$E_g$(Hg3Te2I2) = 1.93 eV. CuH3C4IN is characterized by a gap of around 2.28 eV.